CuInGeSe4 is a semiconductor with a band gap of 1.26 eV.

It takes 1.52 eV to lift an electron across the band gap of InCuSnS4.

For CuTe2I, the band gap is around 1.2 eV.

Take the band gap of Cs3Cu2I5 to be 3.8 eV.

Take the band gap of CuGaSSe to be about 2.08 eV.

With a band gap of approximately 2.45 eV, Cu2CdSiS4 is a semiconductor.